Some typical values of the bandgap are 2.67 eV for PbSbO2Br, 0.31 eV for PbTe, 1.75 eV for Sr2PbO4, 2.29 eV for Pb2GeS4, 2.7 eV for Na6Pb3(PS4)4, 3.9 eV for Pb2WO5 (C2/m), 2.95 eV for Pb3Nb4O13, 1.5 eV for AgPbSbS3, 3.33 eV for Pb2BO3Br and 0 eV for Ta3Pb.